| Compound | $E_g$ (eV) |
|---|---|
| VOCl | 2.0 |
| InSb₂S₄Cl | 1.8 |
| CsTl0.9Cl3 | 2.5 |
| Ca₂FeClO₃ | 2.19 |
| Cs3Sb1.86Bi0.14Cl9 | 2.88 |
| TiOCl | 1.8 |
| Nb₃Cl₈ | 1.12 |
| CsNiCl₃ | 3.51 |
| C₁₈H₁₀Cl₂O₂S₂ | 2.08 |
| Cs₂HfCl₆ | 5.6 |